Lutetium orthophosphate (LuPO4) is an insulator with a forbidden gap of about 8.27 eV.

Manganese thiophosphate (MnPS3)'s forbidden gap is around 3.0 eV.

Cs4GeP4Se12 is a semiconductor whose forbidden gap is 2.0 eV.

The forbidden gap of Ca2Cu6P5 is 0 eV, as it is metallic.